The band gap of niobium digermanide (NbGe2) is 0 eV, as it is metallic.

The band gap of Cu0.735Ga0.71Ge0.285S2 is around 2.11 eV.

Take the band gap of germanium(II) telluride (GeTe) to be about 0.7 eV.

For UGe3, the band gap is zero.

Cu2GeS2.4Se0.6 is a semiconductor. Its band gap is 1.57 eV.

The valence and conduction bands of GeBi4Te7 are separated by 0.21 eV.